Laboratory data

| formula | field gradient asymmetry, experimental |
|---|---|
| SbCl3 (Pnma, by Mössbauer spectroscopy, for Sb) | 0.19 |
| Al2Cu (I4/mcm, at room temperature, by nuclear magnetic resonance, on a polycrystal, for Al) | 0.41 |